Forbidden gap
- AgAsS₂: 2.08 eV
- LiAsSe₂: 1.06 eV
- LaCoAsO: 0 eV
- RhAsSb: 0.4 eV
- GaP0.5As0.5: 2.03 eV
- UAs₂: 0 eV
- Pb₉As₄S₁₅: 1.6 eV
- YbAs: 0 eV
- ZnGeAs₂: 1.15 eV
- K₃Sm(AsS₄)₂: 2.2 eV